| Material | Gap (eV) |
|---|---|
| HfS0.8Se1.2 | 1.54 |
| BaPrCuS3 | 2.1 |
| AgSb0.3Bi2.7S5 | 0.6 |
| Cu2SrSiS4 | 3.04 |